Band-gap energy
- Cu0.59Ga0.575Ge0.42S2: 2.41 eV
- LaGe2: 0 eV